The band gap of diantimony tetroxide is approximately 3.26 eV. Bi0.5Y0.5VO4 has a band gap of around 2.7 eV. Take the band gap of lithium nickel phosphate (LiNiPO₄) to be 5.1 eV. The valence and conduction bands of LiNb0.75Ta0.25O3 are separated by about 4.1 eV.